Laboratory data

compound	resistivity (lab-measured) [μΩ cm]
FeSn (P6/mmm, along c, 295 K)	75
BaVO3 (P-3m1, 5-layer polytype, 295 K)	13000
Co2Si (Pnma, 300 K)	66
Ce3Pt23Si11 (Fm-3m, cubic Ce3Pt23Si11 type, 295 K)	83.2
PdTe2 (P-3m1, CdI2-type trigonal, in the basal plane, 300 K)	36.8
YB4 (P4/mbm, 295 K)	28.4
Po (R-3m, film, 273 K)	44
Fe3Si (Fm-3m, film, 21 nm, 295 K)	41
Y2C (R-3m, polycrystal, 300 K)	217
AuIn2 (Fm-3m, 295 K)	8
Ce11Pd4In9 (Cmmm, polycrystal, 295 K)	114
FeCo2Se4 (C2/m, polycrystal, 300 K)	300
Ti3AlC2 (P63/mmc, polycrystal, 300 K)	35.3
Sc (P63/mmc, in the basal plane, 295 K)	70.9
Th (Fm-3m, 295 K)	15.4
LiFeP (P4/nmm, in the basal plane, 300 K)	310
Sn (I41/amd, along c, 273 K)	13.08
EuPd2Sb2 (P4/nmm, in the basal plane, 300 K)	50
Au (Fm-3m, at 293 K)	2.21
Sn7Ru3 (Im-3m, 300 K)	72
Sr3Rh4Sn13 (Pm-3n, 300 K)	129
Ce3InC0.934N0.025 (Pm-3m, 298 K)	160
RuO2 (P42/mnm, 295 K)	35.2
Ni3Si (Pm-3m, 295 K)	80
NdAl4Ge2Au (R-3m, 300 K)	60
Mo0.72Ta0.28 (Im-3m, 273 K)	17.3
GdRh3B (Pm-3m, polycrystal, 295 K)	90
YBi (Fm-3m, 300 K)	20
Ca2Ru2O7 (Fd-3m, 295 K)	2000
NaAlSi (P4/nmm, tetragonal anti-PbFCl type, in the basal plane, 300 K)	1660
Co2MnGa (Fm-3m, L2_1 full Heusler, 290 K)	130
Nb3Sb (Pm-3n, 295 K)	70